Consider Cu6Si6O18, which has a band gap of about 3.52 eV. What is the band gap of SiZr3? It has none, as it is a metal.